The energy gap is 0.2 eV for BiI0.3Br0.7, 1.04 eV for Cs₂TiBr₂I₄, 2.1 eV for Fe(IO₃)₃, 2.39 eV for TlPb2Br0.5I4.5, 1.11 eV for Ag₃SI (β), 2.13 eV for Hg₃AsSe₄I, 6.0 eV for CaI₂, 0.38 eV for BiTeI, 2.96 eV for Pb0.1Cd0.9I2 and 2.45 eV for AgBr0.75I0.25.